The gap of Cu2ZnGeS4 (orthorhombic) is about 2.1 eV. LaCuSb2 is a metallic conductor, and has no gap. Another example is copper aluminium ditelluride (CuAlTe2), with a gap of about 2.06 eV. How wide is the gap in SrTmCuS3? It's 2.57 eV. The gap in CuSnCrS4 amounts to 0.9 eV. $E_g$(CuNbO3 (monoclinic)) = 2.0 eV.